What is the band gap of CsTaWO6? It is 3.5 eV. Another example is Ag2WO4, with a band gap of 3.21 eV. IrW3 is metallic, so its band gap is 0 eV. RuW is a metallic conductor, and has no band gap. WP is a metal ($E_g$ = 0 eV). The band gap of W3Si is 0 eV, as it is metallic.